{"formula": "Mo (Im-3m, film, Fuchs, 295 K)", "source": "measured", "product of resistivity and mean free path [10⁻¹⁶ Ω m²]": 7.7}
{"formula": "Nb (Im-3m)", "source": "measured", "product of resistivity and mean free path [10⁻¹⁶ Ω m²]": 3.72}
{"formula": "Rh (Fm-3m, film, Fuchs)", "source": "measured", "product of resistivity and mean free path [10⁻¹⁶ Ω m²]": 4.5}